The accepted value for the bandgap of KSnAsS5 is around 2.11 eV. KMo6S8 has no bandgap: it is a metal. KV3Sb5 has no bandgap: it is a metal. E_g(K2TeI6) = 1.38 eV. KZrCuS3's bandgap is approximately 1.4 eV. K2ZnSe2 has a 3.4 eV bandgap. The bandgap in K2Au4CdS4 amounts to around 2.79 eV. KSbS2 is a semiconductor. Its bandgap is around 1.67 eV. The bandgap of KEuPSe4 is about 1.88 eV. The bandgap in K2EuSiSe5 amounts to 2.0 eV.